Table 8. Bandgap of some solids
Material	E_g (eV)
yttrium scandium aluminum garnet (Y3Sc2Al3O12)	6.0
yttrium gallium garnet	6.6
Ba3SiO	0.62
STO	3.2
dysprosium orthochromite	3.28
RbNdTa2O7	4.54
Bi2O2(OH)(NO3)	3.24
SrBiClO2	3.5
CsHf0.5W1.5O6	3.5
SmZnAsO	1.9